Cu3Sn is metallic, so its band gap is 0 eV. Cu9Al4 is a metallic conductor, and has no band gap. Consider CsHfCuSe3, which has a band gap of approximately 1.2 eV. Cu1.1Al0.9Se1.9 is a semiconductor whose band gap is 2.61 eV.